Experimental results

Cr4InCuSe8 (F-43m, powder): Third-neighbour Cr-Cr exchange J3b in CuInCr4Se8, which couples spins of the same sublattice, fitted to measured diffuse neutron scattering (H = sum over bonds of J Si.Sj; positive is antiferromagnetic; uncertainty 0.1 meV) by measurement -> value 0.6 meV
C (P6/mmm, film, 2 layers): Work function of two-layer graphene minus that of the thick, graphite-like part of the same flake (positive: the thin sheet's is higher), hole-doped on SiO2 and measured in air by measurement -> value 82 meV
TePb (Fm-3m, film, 77 K): Energy of the Te-vacancy level in PbTe above the conduction band minimum at 77 K (positive means a resonant level inside the conduction band) by measurement -> value 29.1 meV
ZnSe (F-43m, film): Thermal activation energy for freeing excitons trapped at Te centres (clusters) in ZnSe with 6% of the Se replaced by Te, from the quenching of their luminescence on warming; an electronic trapping energy, positive for bound by measurement -> value 120 meV
SiC (R3m, 15-layer polytype, 77 K): Ga acceptor ionization energy (level above the valence-band top) in 15R-SiC, for the deeper of the two hexagonal-like Si sites; dilute Ga, about 1e18 cm-3; +/-2 meV by measurement -> value 300 meV
InP (F-43m, film): Decrease of the fundamental band gap from that of InP (positive means a smaller gap) in the most N-rich InNxP1-x layers made by N ion implantation; implanted N fraction up to 0.048, of which the substitutional fraction is estimated only as above 0.01 by measurement -> value 180 meV
Bi2Te3 (R-3m, 6 K): Photoemission estimate of the bulk gap at the zone centre (Dirac point to conduction-band bottom, not the fundamental gap) in undoped Bi2Te3 at 6 K, the reference for a Mn-doped series; uncertainty ±10 by measurement -> value 300 meV